The forbidden gap of Eu2Ga3Ir is 0 eV, as it is metallic.

For Ga2Sn2S5, E_g = 2.14 eV.

In0.7Ga0.3As has a 0.58 eV forbidden gap.

What is the forbidden gap of SrGa2O4? It is 4.7 eV.